The band gap is 3.36 eV for CaBi₄Ti₄O₁₅, 0.9 eV for Ca₂Sn, 0 eV for CaRh₂, 2.08 eV for Ca₃Fe₂Cl₂O₅, 0.24 eV for Ca₂Os₂O₇, 2.67 eV for Ca₂V₂O₇, 0.07 eV for CaV₂O₄, 12.0 eV for CaF₂, 5.5 eV for Ca₂Ge₇O₁₆ and 1.19 eV for Li₃CaMnN₃.